La2TiZnO6 is known to have a forbidden gap of about 3.9 eV. LaNi2Ge2 has a forbidden gap of 0 eV. It is a metal. For LaFeSiH, the forbidden gap is zero. LaGaO3 is known to have a forbidden gap of about 4.4 eV. LaWN3's forbidden gap is 1.2 eV. La2Se3 exhibits a forbidden gap of 2.3 eV. LaNi9Si4 is metallic, so its forbidden gap is 0 eV. The forbidden gap of La5Ti2AgS5O7 (2.2 eV) is narrower than that of Kr (11.61 eV). The accepted value for the forbidden gap of KNiF3 is 6.2 eV.